Reported measurements

formula, source, value [meV]
"InAs (F-43m, nanostructure): Approximate decrease of the optical gap (first exciton peak) of 3.4 nm InAs nanocrystals on doping with about 8 Ag atoms per nanocrystal, which replace In near the surface (positive is a red shift from the undoped nanocrystals)", measured, 80
"Nb3CrS6 (P6322, 8 K): Heisenberg exchange constant J3 between second-nearest Cr atoms in adjacent Cr planes of CrNb3S6 (6 neighbours at 8.97 A), from a J1-J2-J3 plus easy-plane anisotropy fit to measured spin waves with S = 3/2; negative means ferromagnetic (parallel planes favoured over alternating ones)", measured, -0.28
"GaP (F-43m): Ionisation energy of the isolated Ge donor on a Ga site in GaP: depth of its level below the conduction band minimum (positive means inside the gap), at dilute doping", measured, 204.5
"C (Fd-3m, film): Optical ionisation energy of the neutral phosphorus donor in diamond: depth of the donor ground level below the conduction-band minimum (positive = below the band edge), +/- 20 meV, deduced from the measured infrared transitions to its excited states", measured, 600
"WSe2 (P63/mmc, film, 4 layers): Depth below the conduction band minimum (positive = below) of the onset of the lowest unoccupied in-gap state of a single top-side Se vacancy in the uppermost layer of four-layer WSe2 on graphene, by tunnelling spectroscopy", measured, 82
"SrCuO2 (Cmcm, 4 K): Approximate spin pseudogap that opens in the two-spinon magnetic excitation spectrum at 4 K when 1% of Sr is replaced by La (the undoped chains have no spin gap; this is not the electronic band gap)", measured, 7
"Ba(MnAs)2 (I4/mmm, powder, 5 K): Exchange constant times Mn spin, S·J2, between next-nearest Mn neighbours within a plane, in the G-type antiferromagnetic state (Heisenberg energy J Si·Sj per pair; positive favours antiparallel spins)", measured, 13.6
"SiC (P63mc, 4-layer polytype): ionisation energy (depth below the conduction band edge) of the P donor on the hexagonal site of 4H-SiC at about 3.2e18 P per cm3 (P is generally taken to replace Si rather than C)", measured, 40
"P (Cmce, nanostructure, 2 layers): Work function of the gold substrate minus that of a two-layer black phosphorus sheet lying on it (positive means the sheet's is lower); 536 ± 6 meV, against 693 meV for thick flakes, so the work function rises on thinning", measured, 536
"BiTeI (P3m1): Decrease (positive means lower than in BiTeI) in the onset energy of optical transitions between the Rashba-split conduction-band branches when a nominal 10% of Bi is replaced by Sb, from 0.173 to 0.153 eV; an intersubband onset, not the fundamental band gap", measured, 20
"WS2 (P63/mmc, film, 1 layer, 6 K): Depth below the conduction band minimum of the second empty in-gap level (state IIa, lower member of a spin-orbit pair) of an isolated Cr atom replacing W in monolayer WS2; positive means below the band edge", measured, 300
SiC (F-43m): Ionization energy of the isolated phosphorus donor in 3C-SiC: the depth of its level below the conduction band minimum (positive = inside the gap). The P sits on the Si site; no P on the C site was seen in these samples, measured, 48.1
"PbS (Fm-3m, nanostructure, 300 K): Blue shift (positive = to higher energy) of the first exciton absorption peak of PbS quantum dots on Bi doping during synthesis, from undoped to the highest doping, 4% Bi:Pb in the precursor (about 1.4 times that by ICP-OES), at 300 K, approximate; the peak also broadens and weakens", measured, 100
"La2NiO4 (Cmce, film, 12 nm, 16 K): Nearest-neighbour Ni-Ni exchange J1 (S = 1, each pair counted once, positive is antiferromagnetic) under nominal +1.0% tensile biaxial strain in the NiO2 plane (on SrTiO3, a = 3.905 Å against the source's bulk 3.868 Å); J1 rises with compression", measured, 26.38
"CdTe (F-43m, 5 K): Ionisation energy of the dilute Cu-on-Cd acceptor: height of its (0/-) level above the valence band maximum (positive = into the gap), from the onset of the photoionisation continuum", measured, 146
"AlSb (F-43m): Binding (ionisation) energy of the shallow substitutional Te donor in AlSb: depth of its ground state below the conduction band minimum (positive = inside the gap), at atmospheric pressure and liquid-helium temperature, net doping 1-2e16 cm-3. It is the measured 1s to 2p± infrared line plus a 3.2 meV effective-mass binding energy for the 2p± state", measured, 66.7
"GaAs (F-43m, 4.2 K): Photon energy of the strongest zero-phonon photoluminescence line of W centres in GaAs, assigned to an internal d-d transition between two W states inside the band gap (not a level measured from a band edge)", measured, 678
"GaAs (F-43m, nanostructure): Approximate amount by which the band-gap onset of wurtzite GaAs lies below that of zinc-blende GaAs (1.42 eV) in the same nanowire (positive: wurtzite gap is smaller)", measured, 20
"Pb0.83Ge0.17Se (Fm-3m, rocksalt, 300 K): gap difference Eg(Pb0.83Ge0.17Se) - Eg(PbSe), both annealed films; not an absolute gap", measured, 55
"C (P6/mmm, film, 3 layers): Work function of three-layer graphene minus that of the thick, graphite-like part of the same flake (positive: the thin sheet's is higher), hole-doped on SiO2 and measured in air", measured, 26
"CdTe (F-43m, film, 300 K): Band gap (first heavy-hole to first conduction subband) at 300 K of a (001) superlattice of 38.7 A HgTe wells (about 12 cation planes) and 43.3 A Cd-rich barriers (about 13 planes). The barriers are not pure CdTe but Hg(1-x)Cd(x)Te with mean x about 0.58", measured, 235
"BaSi2 (Pnma, film): Depth of the donor level below the conduction band edge in phosphorus-doped n-type BaSi2 (positive means inside the gap)", measured, 80
"GaP (P63mc, nanostructure, 4 K): Redshift (positive means lower energy) of the sharp near-band-edge bound-exciton photoluminescence lines of wurtzite GaP at 6% uniaxial tensile strain along the c axis, relative to the unstrained wire. The lines come from localized states and do not follow the fundamental gap", measured, 250
"BaTiO3 (Pm-3m, powder): Binding energy of the spin-singlet (zero-moment) pairs formed by the electrons that Nb donates, in cubic BaTiO3 with 20% of Ti replaced by Nb; positive is the energy needed to split one pair into two spin-1/2 polarons", measured, 172